GdBrH2 exhibits a bandgap of approximately 2.66 eV. The valence and conduction bands of C4H10N2O4 are separated by 5.1 eV. What is the bandgap of C6H6? It is approximately 8.0 eV. The bandgap of LuH2 is 0 eV, as it is metallic. Another example is Ba1.724H2.447Cl, with a bandgap of 3.1 eV. C2H8CdI2N4S2's bandgap is about 3.83 eV.